The conduction band of La5Ti2CuS5O7 lies 1.9 eV above its valence band. The energy gap of CuSeTe is 0 eV, as it is metallic. What is the energy gap of UCuSn? It has none, as it is a metal. Cu(NCS)2 is known to have an energy gap of about 1.3 eV.